## OsC4O4 (P21/c)
Measured results
unit cell: 15.8 Å³ per atom

## DyNbO4 (C2/c)
Measured results
unit cell: c = 5.07 Å

## GdVO4 (I41/amd, 293 K)
Measured results
unit cell: a = 7.22 Å, c = 6.37 Å, 13.9 Å³ per atom

## B5H12NO12 (Aea2, 93 K)
Measured results
unit cell: a = 11.3 Å, b = 11.02 Å, c = 9.15 Å, 9.5 Å³ per atom

## Ba2WO3F4 (Cc)
Measured results
unit cell: b = 9.36 Å

## Ti2Ni(PO5)2 (P21/c, powder)
Measured results
unit cell: a = 7.38 Å, b = 7.32 Å, c = 7.34 Å

## TaH4C3N2F6 (P21/c, 223 K)
Measured results
unit cell: 11.7 Å³ per atom

## Nd3WO6Cl3 (P63/m)
Measured results
unit cell: a = 9.26 Å, c = 5.34 Å

## C40H60N2O6 (P-1, 120 K)
Measured results
unit cell: a = 5.1 Å, b = 10.75 Å, c = 16.6 Å

## NaTi(SiO3)2 (C2/c)
Measured results
unit cell: a = 9.69 Å, b = 8.87 Å, c = 5.3 Å

## K2CdP2O7 (C2/c)
Measured results
unit cell: 13.8 Å³ per atom

## Rb3V5O14 (P31m, 293 K)
Measured results
unit cell: a = 8.71 Å, c = 5.28 Å, 15.8 Å³ per atom